What is the gap of NbPRh? It has none, as it is a metal.

Nb₃Pt is metallic, so its gap is 0 eV.

Consider Na₂Nb₄O₁₁, which has a gap of around 3.6 eV.

The gap of HfNb is 0 eV, as it is metallic.

KTiNbO₅ possesses a gap of 3.6 eV.

What is the gap of Nb₃B₂? It has none, as it is a metal.

For BaNbO₂N, the gap is 1.7 eV.

Nb₂Se₃ is metallic, so its gap is 0 eV.

AgNbO₃ is a semiconductor whose gap is 2.8 eV.

What is the gap of Nb₃Te? It has none, as it is a metal.